{"formula": "BiI (C2/m, 302 K): Monoclinic angle of beta-Bi4I4 (C2/m, one layer per cell) at 302 K; up from 92.979 deg in the same crystal as alpha-Bi4I4 (C2/m, two layers per cell) at 135 K", "source": "measured", "value [degrees]": 107.89}
{"formula": "BiI (C2/m, 135 K): Monoclinic angle of alpha-Bi4I4 (C2/m, two layers per cell) at 135 K; it becomes 107.885 deg in the same crystal as beta-Bi4I4 (C2/m, one layer per cell) at 302 K", "source": "measured", "value [degrees]": 92.979}
{"formula": "LaScO3 (Pnma, powder, 295 K): ScO6 octahedral tilt angle, (180° - mean Sc-O-Sc angle)/2, of unsubstituted LaScO3 (x = 0 of La1-xYxScO3); the tilt rises as Y replaces La", "source": "measured", "value [degrees]": 15.5}
{"formula": "GaAgS2 (I-42d, 298 K): Angle alpha = beta of the pseudotetragonal (chalcopyrite-like) cell of AgGaS2 in the monoclinic Cc phase at 5.6 GPa, down from 90 degrees in the I-42d phase; it measures the shear that comes with the I-42d to Cc transition at 4.2 GPa", "source": "measured", "value [degrees]": 88.7}
{"formula": "SiO2 (P3221): Si-O-Si angle of quartz under a hydrostatic pressure of 61.4 kbar, down from 143.73 degrees at 1 atm", "source": "measured", "value [degrees]": 134.2}
{"formula": "V2CoO4 (Fd-3m, 10 K): Canting angle of the V moments away from the axis of the Co moments at 10 K in ferrimagnetic Co1.3V1.7O4 (0.30 Co-on-V antisites per formula unit), against 20(2) degrees in stoichiometric CoV2O4 powder; uncertainty 2 degrees", "source": "measured", "value [degrees]": 11}
{"formula": "TaGaO4 (P2/c, powder): Monoclinic angle beta of Cr-doped GaTaO4 with 50% of the Ta replaced by Nb, up from 90.394 degrees without Nb", "source": "measured", "value [degrees]": 90.521}
{"formula": "LiCaMgSiN3 (C2/m): Increase in the monoclinic angle beta (97.13 degrees without Sr) when 6% of the Ca is replaced by Sr (positive means a wider angle)", "source": "measured", "value [degrees]": 0.12}
{"formula": "LaNbO4 (C2/c): Monoclinic angle of the body-centred I2/a cell, taken as the acute angle, at 1.55 GPa hydrostatic pressure; it is 85.917 degrees at room pressure, so pressure moves it further from 90 degrees", "source": "measured", "value [degrees]": 85.54}
{"formula": "K2SnCl6 (Fm-3m, powder): Low-temperature limit of both the SnCl6 rotation angle about c and the tilt angle about b (cubic [110]), which are equal, in monoclinic P21/n (P21/c) K2SnCl6 (both zero in cubic Fm-3m)", "source": "measured", "value [degrees]": 8.1}
{"formula": "P (R-3m, 298 K): Rhombohedral angle of A7 phosphorus under 9.72 GPa of hydrostatic pressure at 298 K (up from 57.823 degrees at 6.05 GPa, towards the simple-cubic 60 degrees)", "source": "measured", "value [degrees]": 58.676}
{"formula": "PbS (Fm-3m, nanostructure): Primitive-cell rhombohedral angle of R3m-distorted PbS in 3.2 nm oleate-capped quantum dots (60 degrees in rocksalt; a smaller angle means stretching along [111], attributed to ligand-induced tensile stress)", "source": "measured", "value [degrees]": 59.1}